How wide is the band gap in La5Cu6.33O4S7? It's 2.0 eV. What is the band gap of Ge5La? It has none, as it is a metal. The band gap of La3Tl is 0 eV, as it is metallic. The band gap of lanthanum monogermanide is 0 eV, as it is metallic. Lanthanum sesquitelluride (La2Te3) is a semiconductor. Its band gap is 1.4 eV. Consider lanthanum niobate, which has a band gap of 4.35 eV. For LaMgNi4, the band gap is zero. LaIn4Au2 is a metal (E_g = 0 eV). BaLa2Ti3O10's band gap is 3.33 eV. The band gap of La2Rh3Si5 is 0 eV, as it is metallic.